The conduction band of BiOBr0.375I0.625 lies 1.76 eV above its valence band. The valence and conduction bands of CsPbBr0.3Cl2.7 are separated by around 2.86 eV. $E_g$(AgBr) = 2.6 eV. DyOBr possesses an energy gap of around 5.41 eV.